LiPd₂Ge is a metal, with no band gap.

Na₈Sn₂(Ge₂S₆)₂ ($E_g$ = 2.06 eV) is a semiconductor.

SrCdGeSe₄ is a semiconductor with a band gap of approximately 1.9 eV.

The accepted value for the band gap of GePb₄Se₅ is 0.35 eV.

LiGaGe₂Se₆'s band gap is 2.64 eV.

The band gap of YbNi₂Ge₂ is 0 eV, as it is metallic.

Sr₁₈Ge₉O₅S₃₁ is a wide-gap material with a band gap of 3.61 eV.

Another example is Zn0.9Ge0.9Ga0.2N2, with a band gap of about 3.05 eV.

Ge₂SeS's band gap is approximately 1.28 eV.

Germanium phosphide possesses a band gap of around 0.9 eV.